For BaHf0.057Zr0.943S3, the band gap is 1.87 eV.

HfNi2Al is a metal, with no band gap.

For CoHf2, the band gap is zero.

HfS1.2Se0.8 is characterized by a band gap of 1.66 eV.